Pr2Rh3Ge5
Bandgap: 0 eV

PrRu4Sb12
Bandgap: 0 eV